| Compound | Energy gap (eV) |
|---|---|
| Nb₃S₄ | 0 |
| NbS₃ (P21/m) | 0.38 |
| NbO₂ | 0.88 |
| NbO₂F | 3.2 |
| Ti₇₅Nb₂₅ | 0 |
| Nb₃O₇F | 3.39 |